| Crystal | Band gap (eV) |
|---|---|
| Cs3Bi2I6Cl3 | 2.07 |
| rubidium iodate (RbIO3) | 4.0 |
| Mo6I2S6 | 0 |
| CsAu(IO3)4 | 2.6 |
| Bi4ClI3O4 | 1.81 |
| cesium hexaiodotellurate (Cs2TeI6) | 1.5 |